Measured properties

composition	quadrupole coupling (lab-measured) [MHz]
RbVO3 (Pbcm, for ⁸⁷Rb, by nuclear magnetic resonance, on a single crystal, for Rb)	9.69
LiGaO2 (Pna21, for ⁶⁹Ga, by solid-state NMR, on a powder, for Ga)	6.17
KMnO4 (Pnma, for ⁵⁵Mn, at 153 K, by nuclear magnetic resonance, on a powder, for Mn)	1.95
MgF2 (P42/mnm, for ²⁵Mg, by nuclear magnetic resonance, on a powder, for Mg)	3.51
CaBr2 (Pnnm, for ⁷⁹Br, by solid-state NMR, for Br)	75.1
Al2O3 (R-3c, for ²⁷Al, by nuclear magnetic resonance, on a single crystal, for Al)	2.4